With a bandgap of 1.53 eV, SnS0.8Se1.2 is a semiconductor. $E_g$(Cs2SnCl2.35Br3.65) = 3.4 eV. Pd₂Sn has a bandgap of 0 eV. It is a metal. Cs₂Sn₂Br₃I₃ has a bandgap of 1.56 eV. The conduction band of Cs2SnCl5.77Br0.23 lies about 4.63 eV above its valence band. Cu2ZnSnS0.92Se3.08 possesses a bandgap of around 1.19 eV.